Some typical values of the bandgap are 0.47 eV for NaSbTe2 and 3.25 eV for Na4SnS4.